| Compound | Gap (eV) |
|---|---|
| BiS2 | 1.1 |
| TlBiS2 | 0.4 |
| AgBiI4 | 1.72 |
| Cs3(Sb0.43Bi0.57)2Br9 | 2.11 |
| Cs3Sb1.86Bi0.14Cl9 | 2.88 |
| Bi2O2NCN | 1.8 |
| Sr0.5Rb0.5BiO3 | 0 |
| CoBi3 | 0 |
| AgPbBiSe3 | 0.48 |
| BiOIO3 | 3.2 |